Experimental results

## C20H12N4NiS8 (P-1, 293 K)
Experimental results
unit cell: 13.1 Å³ per atom

## ZrF4 (P42/m, 293 K)
Experimental results
unit cell: a = 7.9 Å, c = 7.72 Å, 12.0 Å³ per atom

## C6H3OCl3 (P21/c, 297 K)
Experimental results
unit cell: 14.0 Å³ per atom

## C6H12PON2F6 (P21, 100 K)
Experimental results
unit cell: 9.3 Å³ per atom

## U2Fe3Ge (P63/mmc)
Experimental results
unit cell: a = 5.19 Å, c = 7.85 Å

## Ba0.5Cs0.5Fe2Se3 (Cmcm, 300 K)
Experimental results
unit cell: a = 9.39 Å, b = 11.82 Å, c = 5.63 Å

## KCl0.15Br0.85 (Fm-3m)
Experimental results
unit cell: a = 6.55 Å

## Rb3InP2 (P-1)
Experimental results
unit cell: a = 9.4 Å, b = 12.5 Å, c = 15.93 Å

## Al1.995Fe0.005SiO5 (Pnma)
Experimental results
unit cell: a = 7.67 Å

## SrFeO3 (Pm-3m, cubic perovskite)
Experimental results
unit cell: a = 3.85 Å

## SrTiO3 (Pm-3m, ceramic, cubic perovskite, 300 K)
Experimental results
unit cell: a = 3.9 Å

## Na3NiPCO7 (P21/m, powder)
Experimental results
unit cell: a = 8.83 Å, b = 6.59 Å, c = 5.13 Å